| Material | $E_g$ (eV) |
|---|---|
| CrCl3 | 3.0 |
| Cs2PtCl6 | 2.16 |